Take the bandgap of argon to be about 14.2 eV.

What is the bandgap of CeAl2Ga2? It has none, as it is a metal.

CaAlSi is a metal (E_g = 0 eV).

Aluminum nitride (AlN) possesses a bandgap of 6.2 eV.

CePdAl3 is a metal, with no bandgap.

Gold dialuminide (AuAl2) has no bandgap: it is a metal.

The bandgap in AgAl0.2Ga0.8O2 amounts to 2.31 eV.

Ytterbium dialuminide (YbAl2) is metallic, so its bandgap is 0 eV.

What is the bandgap of SrAlGe? It has none, as it is a metal.

The bandgap of vanadium trialuminide (VAl3) is 0 eV, as it is metallic.